The valence and conduction bands of CrVO4 are separated by 2.6 eV.

The band gap in Zn0.07Ga0.93N0.93O0.07 amounts to about 2.89 eV.